Reported measurements

composition	value (lab-measured) [1e-4 cm2/(s kbar)]
SiO2 (P3221, in the basal plane, 295 K): Pressure derivative of the thermal diffusivity (not conductivity) of single-crystal alpha-quartz perpendicular to the c axis, at room temperature, at pressures up to 33 kbar (positive: rises under compression)	3.1